ZnSe
Band-gap energy: 2.7 eV

K2ZnS2
Band-gap energy: 3.9 eV